Table 4. Band-gap energy of some solids
Material	E_g (eV)
LuRh4B4	0
rhodium diarsenide (RhAs2)	1.15
NpRh3	0
RhTh	0
RhY3	0
rhodium(III) iodide	1.2
AgRhO2	1.7
ZrRhSi	0
Rh7B3	0
Pr2Rh3Ge5	0